Table 2. Band gap of some solids
Material	E_g (eV)
V₂AlC	0
V₂PO₅	0.48
NdVO₄ (zircon)	3.72
Ba₂CoWO₆	2.46
KGd(WO₄)₂	4.3
WS₂	1.35